Some typical values of the gap are 0 eV for YbZnSn, 3.6 eV for ZnTm2S4, 7.0 eV for zinc difluoride (ZnF2) and 4.14 eV for Sr2ZnTeO6.